Laboratory data

According to lab measurements, CoAs2 (P21/c) has a unit cell of 15.42 Å³ per atom.
In the laboratory, Mg2P2O7 (P21/c) shows a unit cell of c = 9.072 Å.